Cs₂Cd₃Te₄'s band gap is 2.45 eV. E_g(CdF₂) = 8.0 eV. Zn0.92Cd0.08Se (E_g = 2.61 eV) is a semiconductor. CdSiO₃ is known to have a band gap of approximately 5.1 eV. Ag₅Cd₈ is a metal, with no band gap. It takes approximately 2.56 eV to lift an electron across the band gap of Ag₂CdSiS₄. CdSiAs₂ is characterized by a band gap of around 1.55 eV. How wide is the band gap in Cd₂BiVO₆? It's approximately 2.78 eV. CdCNi₃ has no band gap: it is a metal. The band gap of Cd0.9482Zn0.0518Te is around 1.54 eV.